Gd2Zn17 (R-3m) was studied experimentally, and its unit cell equals a = 8.994 Å, c = 13.169 Å, 16.19 Å³ per atom.
As measured, AgSbH12C6F6 (P21/c, 100 K) is found to have a unit cell of 11.41 Å³ per atom.
LiNbO2 (P63/mmc) was studied experimentally, and its unit cell equals a = 2.921 Å, c = 10.459 Å, 9.66 Å³ per atom.
C9H4S3 (P21/c, 113 K) was studied experimentally, and its unit cell equals 12.50 Å³ per atom.
As measured, KSb2 (C2/m, powder, 295 K) is found to have a unit cell of a = 14.176 Å, b = 4.242 Å, c = 7.093 Å.
HgPSe3 (C2/c) was studied experimentally, and its unit cell equals a = 6.545 Å, b = 11.377 Å, c = 13.61 Å.
Zr3Al (Pm-3m) was studied experimentally, and its unit cell equals a = 4.392 Å, 21.18 Å³ per atom.
As measured, PbHf0.45Ti0.55Fe0.009O3 (P4mm) is found to have a unit cell of a = 4.011 Å, c = 4.096 Å.
K2Mg(CO3)2 (R-3m, powder, 298 K) was studied experimentally, and its unit cell equals a = 5.155 Å, c = 17.31 Å.
Sb2Se3 (R-3m, film, 15 nm) was studied experimentally, and its unit cell equals a = 4.02 Å.
As measured, CaAs2O6 (P-31m, powder) is found to have a unit cell of a = 4.826 Å, c = 5.082 Å.
As measured, CsYbSe2 (P63/mmc, 153 K) is found to have a unit cell of a = 4.154 Å, c = 16.508 Å, 30.84 Å³ per atom.
Lu3ScAl12 (Pm-3m) was studied experimentally, and its unit cell equals a = 4.143 Å.
As measured, KAsO3 (P21/c, 300 K) is found to have a unit cell of 17.39 Å³ per atom.
As measured, Cu3Te2Br2O6 (C2/m) is found to have a unit cell of 17.61 Å³ per atom.
TbCo3B2 (P6/mmm) was studied experimentally, and its unit cell equals a = 5.051 Å, c = 3.007 Å.
As measured, GaFeO3 (Pna21, powder, orthorhombic Pna21, Pna21 setting, 300 K) is found to have a unit cell of a = 5.084 Å, b = 8.75 Å, c = 9.397 Å.
As measured, SmAu3Al7 (R-3c, 295 K) is found to have a unit cell of a = 8.056 Å.
As measured, LiAlSiO4 (Pc) is found to have a unit cell of 11.67 Å³ per atom.
CuAs12P4S12Cl (P31c, 123 K) was studied experimentally, and its unit cell equals a = 13.314 Å, c = 21.172 Å, 27.08 Å³ per atom.
Sr0.97La0.03TiO3 (Pm-3m) was studied experimentally, and its unit cell equals a = 3.909 Å.
CsEr2Cu3S5 (Cmcm) was studied experimentally, and its unit cell equals a = 3.948 Å, b = 14.109 Å, c = 16.672 Å, 21.11 Å³ per atom.
As measured, TaB (Cmcm, polycrystal) is found to have a unit cell of a = 3.28 Å, b = 8.67 Å, c = 3.15 Å.
As measured, ZnV2O6 (C2/m, powder, monoclinic ambient phase, 300 K) is found to have a unit cell of a = 9.265 Å, b = 3.524 Å, c = 6.589 Å.
As measured, RbCO2 (Pbam) is found to have a unit cell of a = 6.295 Å, b = 11.288 Å, c = 3.622 Å, 16.09 Å³ per atom.
As measured, HgH2BrN (Pmma) is found to have a unit cell of b = 4.487 Å.
Ca0.4Sr0.6TiGeO5 (P21/c, 298 K) was studied experimentally, and its unit cell equals a = 6.729 Å.
NiB (Cmcm) was studied experimentally, and its unit cell equals a = 2.925 Å, b = 7.396 Å, c = 2.966 Å.
As measured, Sm2FeCoO6 (Pnma) is found to have a unit cell of a = 5.496 Å, b = 7.62 Å.
As measured, ScB2 (P6/mmm, 295 K) is found to have a unit cell of a = 3.148 Å, c = 3.515 Å.
As measured, Cs2UP2O10 (P21/c, 193 K) is found to have a unit cell of 18.12 Å³ per atom.
As measured, BaVSeO5F (Pbca, 293 K) is found to have a unit cell of a = 8.397 Å, b = 13.174 Å, c = 10.054 Å, 15.45 Å³ per atom.